Pb2WO5 (C2/m)
Band gap: 3.9 eV

Bi7O5F11
Band gap: 4.05 eV

KBe2BO3F2
Band gap: 8.43 eV

Rb3Na(MoO4)2
Band gap: 4.84 eV